Another example is K₂Ce(PO₄)₂, with a band gap of 2.46 eV. Ce₄Sb₃ is a metal (E_g = 0 eV). With a band gap of 2.0 eV, Ce₂S₃ is a semiconductor. CeIrSn is a metallic conductor, and has no band gap. CePdAl₃ is metallic, so its band gap is 0 eV. For CeO₂, E_g = 3.2 eV. The conduction band of CeNbO₄ lies around 3.25 eV above its valence band. CeRhGe₃ has no band gap: it is a metal. Consider Cs2NaY0.997Ce0.003Br6, which has a band gap of 6.16 eV. For Ce₂Zn₁₇, the band gap is zero.